Values from experiment

GeAs2 (Pbam) | measured | unit cell a = 10.16 Å, b = 14.76 Å, c = 3.728 Å
Al0.3Ga1.7O3 (R-3c) | measured | unit cell a = 4.943 Å, c = 13.402 Å